Table 6. Energy gap of some solids
Material	Eg (eV)
CuRh2Se4	0
Na2In2GeSe6	2.47
K2Zn3Se4	3.0
CuInGeSe4	1.26